Take the band gap of rubidium calcium trifluoride to be about 10.9 eV. Rb₂PdC₂ is a semiconductor. Its band gap is 2.77 eV. Rb₇NbAs₄ is known to have a band gap of around 1.8 eV. Rb₃Sb₂Br₉ exhibits a band gap of about 2.48 eV. Going from RbHfCuSe₃ to RbBiS₂, the band gap rises from 1.2 eV to 1.36 eV.